Some typical values of the bandgap are 0.2 eV for PbBi2Te4, 0.24 eV for Bi1.5Sb0.5Te1.7Se1.3, 1.1 eV for Ga2Te3, 0.24 eV for Ge3Bi2Te6, 1.79 eV for GaSe0.7Te0.3 and 0.09 eV for Sb2Se1.5Te1.5.